{"formula": "Zr2Al0.45Sn0.55C (P63/mmc)", "source": "experimental", "unit cell": "a = 3.345 Å, c = 14.577 Å"}
{"formula": "Nd3ReO7 (Cmcm)", "source": "experimental", "unit cell": "a = 10.867 Å, b = 7.459 Å, c = 7.574 Å, 13.95 Å³ per atom"}
{"formula": "RbMnP (P4/nmm, powder, 292 K)", "source": "experimental", "unit cell": "c = 7.989 Å"}
{"formula": "SmAsS (Pnma, powder)", "source": "experimental", "unit cell": "a = 17.145 Å, b = 3.86 Å, c = 3.913 Å"}